| Compound | Eg (eV) |
|---|---|
| CeClO | 3.05 |
| CoSe2 | 0 |
| Mn2CoGa | 0 |
| CoSb2 | 0.17 |